Table 9. Band-gap energy of some solids
Material	Eg (eV)
Hf₅Ge₃	0
HfRh	0
cesium hexachlorohafnate (Cs₂HfCl₆)	5.6
Ta0.5Hf0.5N0.5O1.5	2.27
NaHfCuSe₃	1.3
BaHf0.331Zr0.669S3	1.88
hafnium disilicide (HfSi₂)	0
hafnium trialuminide	0
hafnium(IV) nitride	1.8
RbHfCuSe₃	1.2